Table 9. Band gap of some solids
Material	Eg (eV)
AsHfOs	0
Cs2HfCl6	5.6
Hf3Ge	0
SrHfO3	6.1